{"formula": "Gd(Co2B)6 (R-3m, at 5 K, from the spontaneous magnetisation)", "source": "measured", "magnetic order": "ferrimagnetic"}
{"formula": "TbB2 (P6/mmm, at low temperature)", "source": "measured", "magnetic order": "ferromagnetic"}
{"formula": "CeN (Fm-3m, from the magnetic susceptibility)", "source": "measured", "magnetic order": "none"}
{"formula": "LaFeSi (P4/nmm, a Pauli paramagnet, by magnetisation and susceptibility measurements, on a polycrystal)", "source": "measured", "magnetic order": "none"}
{"formula": "Ba2MnTeO6 (Fm-3m, in a type I pattern, by neutron scattering, at low temperature)", "source": "measured", "magnetic order": "antiferromagnetic"}
{"formula": "YCo9Si4 (I4/mcm, at 2 K, by magnetisation measurements, on a polycrystal)", "source": "measured", "magnetic order": "ferromagnetic"}